The band gap of NbSiAs is 0 eV, as it is metallic.

What is the band gap of SmCo9Si4? It has none, as it is a metal.

The conduction band of MgY6Si2S14 lies 2.26 eV above its valence band.

Ce6Si4S17 is a semiconductor with a band gap of about 2.56 eV.

LaRhSi2 has no band gap: it is a metal.

The valence and conduction bands of Os2Si3 are separated by around 2.3 eV.